As measured, HfAl1.8Zn1.2 (Pm-3m, 300 K) is found to have a formation enthalpy of -194 kJ/mol.
As measured, C3H7NO2S (P212121) is found to have a formation enthalpy of -534.1 kJ/mol.
As measured, ZrPd (Cm) is found to have a formation enthalpy of -122.6 kJ/mol.
MgH2Cl2O (Pnma, 298.15 K) was studied experimentally, and its formation enthalpy equals -967.4 kJ/mol.
CaF2 (Fm-3m, 298 K) was studied experimentally, and its formation enthalpy equals -1226 kJ/mol.
MoSe2 (P63/mmc, powder, 298.15 K) was studied experimentally, and its formation enthalpy equals -234.2 kJ/mol.
SmRh2 (Fd-3m, by direct synthesis calorimetry) was studied experimentally, and its formation enthalpy equals -197 kJ/mol.
CuAu (P4/mmm, at 320 K, by liquid tin solution calorimetry) was studied experimentally, and its formation enthalpy equals -18 kJ/mol.